NaH4C3N3O4
Band gap: 5.06 eV

Ca3N2
Band gap: 1.55 eV

MnC2(SN)2
Band gap: 4.2 eV

Ca6As1.01Sb0.99N2
Band gap: 1.5 eV